How wide is the bandgap in Cs4MnSb2Cl12? It's approximately 2.98 eV.

Another example is Cs2Cd3Te4, with a bandgap of 2.45 eV.

CsAgTeS3 possesses a bandgap of 2.4 eV.

Cesium titanium(IV) iodide possesses a bandgap of 1.02 eV.

$E_g$(caesium telluride (Cs2Te)) = 3.3 eV.

Cs2Nb4O11 is a wide-gap material. Its bandgap is around 3.7 eV.